The accepted value for the band gap of BaBiBS4 is 2.34 eV. Ba0.42Sr0.58Si2 is a semiconductor with a band gap of 1.17 eV. Take the band gap of BaHfN2 to be 2.17 eV. BaCd2P2 is characterized by a band gap of around 1.46 eV.